Reported measurements

In the laboratory, CH2O (R3c, give or take 4.3) shows a lattice energy of 64.1 kJ/mol.